Measured properties

- TbCoSi (P4/nmm, powder): unit cell (experimental) a = 3.96 Å, c = 6.71 Å
- EuGe3Pt (I4mm, powder, 293 K): unit cell (experimental) a = 4.46 Å, c = 10.06 Å
- C2H5O2N (P21, 294 K): unit cell (experimental) 7.9 Å³ per atom
- LaFe0.75Ni0.25O3 (Pnma, orthorhombic perovskite, 300 K): unit cell (experimental) a = 5.51 Å, b = 7.83 Å, c = 5.53 Å
- Pb2SnO4 (P42/mbc, tetragonal description, ambient phase): unit cell (experimental) a = 8.73 Å, c = 6.3 Å
- OsB2 (Pmmn, orthorhombic OsB2 type, Pmmn setting, 100 K): unit cell (experimental) a = 4.67 Å, b = 2.87 Å, c = 4.08 Å
- Sr1.94Ca0.06NiWO6 (I4/m): unit cell (experimental) a = 5.57 Å, c = 7.93 Å
- BaMnGe (P4/nmm): unit cell (experimental) a = 4.52 Å, c = 7.91 Å, 26.9 Å³ per atom
- TiSb2 (I4/mcm, tetragonal CuAl2-type, 298 K): unit cell (experimental) a = 6.65 Å, c = 5.8 Å
- SmP3C3NClO13 (Cc, 298 K): unit cell (experimental) 17.5 Å³ per atom
- VI2 (P-3m1): unit cell (experimental) a = 4.06 Å
- Y2CoGa8 (P4/mmm, powder, tetragonal Ho2CoGa8 type): unit cell (experimental) a = 4.25 Å, c = 11.05 Å
- NaNbO2F (Pnma): unit cell (experimental) a = 5.52 Å, b = 7.82 Å, c = 5.51 Å, 11.9 Å³ per atom
- Sr2RuO4 (I4/mmm): unit cell (experimental) a = 3.87 Å, c = 12.73 Å, 13.6 Å³ per atom
- Nb3SBr7 (P3m1): unit cell (experimental) a = 7.1 Å, c = 6.3 Å
- Na3YC3O9 (Ama2, 293 K): unit cell (experimental) a = 9.82 Å, b = 10.88 Å, c = 7.04 Å, 11.8 Å³ per atom
- Li2AgSn2 (I41/amd): unit cell (experimental) a = 4.56 Å, c = 20.18 Å
- Nb12O29 (Cmcm): unit cell (experimental) a = 3.83 Å, b = 20.72 Å, c = 28.9 Å, 14.0 Å³ per atom
- KBa4Sb3O (I4/mcm): unit cell (experimental) a = 8.82 Å, c = 16.59 Å
- VReO4 (P42/mnm): unit cell (experimental) c = 2.83 Å
- C3H6O4N (P21/c, 300 K): unit cell (experimental) 9.4 Å³ per atom
- MnGa2P3H4NO14 (C2/c, 293 K): unit cell (experimental) 11.7 Å³ per atom
- Nb3Sn (Pm-3n): unit cell (experimental) a = 5.27 Å, 18.3 Å³ per atom
- In6S7 (P21/m): unit cell (experimental) a = 9.09 Å, b = 3.89 Å
- Y2RhSi3 (P63/mmc, powder, AlB2-derived hexagonal): unit cell (experimental) a = 8.13 Å, c = 7.89 Å
- PbIF (P4/nmm, 293 K): unit cell (experimental) a = 4.24 Å, c = 8.8 Å, 26.3 Å³ per atom
- Nb10Se40I3 (P2/c, 100 K): unit cell (experimental) 26.7 Å³ per atom
- K2NiPbN6O12 (Fm-3): unit cell (experimental) a = 10.58 Å, 13.4 Å³ per atom
- PH11C6N2O4 (P21/c, 293 K): unit cell (experimental) 9.6 Å³ per atom
- K4Na2Si6O15 (C2/c, 150 K): unit cell (experimental) 14.7 Å³ per atom
- MnP (Pnma): unit cell (experimental) a = 5.25 Å, b = 3.17 Å, c = 5.91 Å, 12.3 Å³ per atom
- PuSb (Fm-3m, 300 K): unit cell (experimental) a = 6.24 Å